The band gap is 3.34 eV for Pb₂TiOF(SeO₃)₂Cl, 4.5 eV for Zn₃Ta₂O₈, 2.77 eV for Sr₂CoGe₂S₆O, 4.85 eV for NaBrO₃, 2.47 eV for PbBiO₂Br and 3.61 eV for ScV0.4P0.6O4.